Reported measurements

composition & method & unit cell \\
\hline
SrBi2O6 (P-31m) & experiment & a = 5.541 Å, c = 5.34 Å, 15.77 Å³ per atom \\
H5PbC2SBrN6 (P21/c, 293 K) & experiment & 12.84 Å³ per atom \\
C8H6CdN4O4 (Fdd2, 298 K) & experiment & a = 11.299 Å, b = 19.407 Å, c = 8.441 Å, 10.06 Å³ per atom \\
Ce0.6Sn0.4O2 (Fm-3m) & experiment & a = 5.362 Å \\
PuTe2O6 (P21/c) & experiment & 14.92 Å³ per atom \\
H7C2SNO2 (P21/c, 150 K) & experiment & 9.47 Å³ per atom \\
H3C3NO (P21/c, 296 K) & experiment & 9.28 Å³ per atom \\
C7H7N5O2S (P-1, 296 K) & experiment & 10.99 Å³ per atom \\
Cs2NbF6 (P-3m1, 293 K) & experiment & a = 6.366 Å, c = 5.001 Å, 19.50 Å³ per atom \\
CuCr2O4 (Fddd, powder, orthorhombic distorted spinel, 10 K) & experiment & a = 7.713 Å, b = 8.536 Å, c = 8.544 Å \\
SrMoO4 (I41/a, powder) & experiment & a = 5.4 Å \\
C7H6N4S (P-1, 6-layer polytype, 100 K) & experiment & a = 3.859 Å, b = 8.404 Å, c = 12.541 Å \\
SrGe4O9 (P321, 293 K) & experiment & a = 11.344 Å, c = 4.75 Å, 12.60 Å³ per atom \\
LiCu2O2 (Pnma, orthorhombic, Pnma setting) & experiment & a = 5.73 Å, b = 2.861 Å, c = 12.417 Å \\
C10H9BrRu (P21/m, 100 K) & experiment & 10.49 Å³ per atom \\
RbCuO (I-4m2) & experiment & a = 9.541 Å, c = 5.812 Å \\